{"formula": "Ba8Al2IrO14 (C2/m, monoclinic C2/m, 293 K)", "source": "measured", "unit cell": "a = 19.837 Å, b = 5.971 Å, c = 7.614 Å"}
{"formula": "Na3MgC2ClO6 (Fd-3)", "source": "measured", "unit cell": "a = 14.069 Å, 13.39 Å³ per atom"}
{"formula": "Ti3Pt5 (Ibam)", "source": "measured", "unit cell": "a = 5.441 Å, b = 10.953 Å, c = 8.169 Å, 15.21 Å³ per atom"}
{"formula": "Zn13Sb10 (P-1, 150 K)", "source": "measured", "unit cell": "23.21 Å³ per atom"}
{"formula": "NaCdIn2P3O12 (C2/c)", "source": "measured", "unit cell": "12.70 Å³ per atom"}
{"formula": "Sm2O3 (I213)", "source": "measured", "unit cell": "a = 10.85 Å, 15.97 Å³ per atom"}
{"formula": "C6H8N3O5 (P-1, 293 K)", "source": "measured", "unit cell": "8.83 Å³ per atom"}
{"formula": "CsReCl4O2 (P21/c, 110 K)", "source": "measured", "unit cell": "24.96 Å³ per atom"}